Table 4. Band gap of some solids
Material	E_g (eV)
SrPt2	0
Sr2TaInO6	3.84
Sr2GaNbO6	3.8
Sr2InO3CuS	2.29
SrZnSnS4	2.83
SrNbO2N	1.8